BiOIO₃ is characterized by a band gap of around 3.2 eV.

The accepted value for the band gap of Ag₂SeO₃ is about 3.72 eV.